NbAgSe2O7
Bandgap: 3.12 eV

triniobium tin
Bandgap: 0 eV

samarium niobate
Bandgap: 4.95 eV

niobium tin carbide
Bandgap: 0 eV